Going from CsCuBr₃ to CsPb2Cl0.93Br4.07, the energy gap rises from 1.8 eV to 3.88 eV.